Researchers measured KCu2H3(SO5)2 (C2/m) and found that its unit cell is a = 8.955 Å, b = 6.265 Å, c = 7.628 Å.
When YBa2Cu3.97Li0.03O8 (Cmmm) is measured, the unit cell is a = 3.867 Å.
When GeS0.63Se0.37 (Pnma) is measured, the unit cell is b = 3.72 Å.
Researchers measured YbMgPd (Pnma) and found that its unit cell is a = 7.294 Å, b = 4.243 Å, c = 8.505 Å, 21.93 Å³ per atom.
Researchers measured Fe2CrO4 (Fd-3m, 5 K) and found that its unit cell is a = 8.379 Å.
When RbAlF4 (P4/mbm) is measured, the unit cell is a = 5.123 Å, c = 6.282 Å, 13.74 Å³ per atom.
When C9H8O (P-1, 293 K) is measured, the unit cell is 9.75 Å³ per atom.
When Na3BrO (Pm-3m, powder) is measured, the unit cell is a = 4.562 Å.